What is the band gap of Sr2GaO3CuS? It is about 2.43 eV.

The valence and conduction bands of Sr2ScO3CuSe are separated by 2.95 eV.